Table 1. Forbidden gap of some solids
Material	Eg (eV)
CdGeAs2	0.53
Cu0.645Ga0.615Ge0.38S2	2.28